For Li3Ge3Se6, $E_g$ = 2.08 eV. Nb3Se4 has no gap: it is a metal. What is the gap of CuCr2Se4? It has none, as it is a metal. $E_g$(SnS1.6Se0.4) = 1.9 eV.